YIr2Si2
Band gap: 0 eV

OsSi
Band gap: 0.34 eV